Values from experiment

- SiO2 (C2221): Microwave relative permittivity of SiO2 in the low-cristobalite form (P41212), measured on a dense ceramic. This is the value for that phase itself, not a difference from C2221 tridymite: value (lab-measured) 3.81 dimensionless (relative permittivity)